The band gap is 3.52 eV for lithium hexatitanate (Li2Ti6O13) and 3.2 eV for K3Li2Nb5O15.